- W2C (P-31m): Measured lattice constant a of the orthorhombic Pbcn (zeta-Fe2N type) form of W2C; it corresponds to c of the P-31m form, given as 0.472 nm in the same table: value (experimental) 0.4728 nm
- Ta (Im-3m, nanostructure): Cubic lattice constant a of face-centred cubic tantalum, seen as small grains in bcc Ta deformed in tension to fracture; the value for the fcc phase itself, not a difference from bcc Ta: value (experimental) 0.43 nm
- FeB (Pnma, powder, (Cmcm setting): Lattice constant a (Cmcm setting) of CrB-type alpha-FeB, the polymorph obtained by milling in place of Pnma beta-FeB: value (experimental) 0.2951 nm
- TiAl (P4/mmm): Basal edge a of the four-atom face-centred L1_0 cell (sqrt(2) times the primitive a) of TiAl with 5.7 at.% Zr and 49.2 at.% Al; Zr-free TiAl has 0.4000 nm: value (experimental) 0.40383 nm
- TiAl (P4/mmm): Basal edge a of the four-atom face-centred L1_0 cell (sqrt(2) times the primitive a) of TiAl with 10.4 at.% Zr and 48.4 at.% Al; Zr-free TiAl has 0.4000 nm: value (experimental) 0.40689 nm
- SiC (F-43m, 3-layer polytype, film): Wavelength of the room-temperature band-edge photoluminescence peak of 3C-SiC doped with 1.2e19 to 5.8e19 N atoms per cm3 (up to about 0.12% of C sites). This is the nominal peak position, not a shift; the peak grows stronger with N and no shift is reported: value (experimental) 540 nm
- NbSe2 (P63/mmc, 295 K): Pd-Se bond length at room temperature in 2H-Pd0.17NbSe2, where Pd is intercalated in octahedral sites between the layers (17% occupied) and does not replace Nb: value (experimental) 0.25051 nm